NaBiMoWO8's band gap is approximately 3.24 eV. The band gap of tungsten diselenide is around 1.2 eV. It takes 3.17 eV to lift an electron across the band gap of strontium nickel tungstate (Sr2NiWO6). NaBiMo1.5W0.5O8 and K3WO3F3 have band gaps of 3.13 and 4.3 eV, respectively. MoWC2 has no band gap: it is a metal. Be22W is a metal (E_g = 0 eV). Copper tungsten sulfide is a semiconductor. Its band gap is approximately 2.1 eV. What is the band gap of OsW? It has none, as it is a metal. What is the band gap of Tc3W2? It has none, as it is a metal.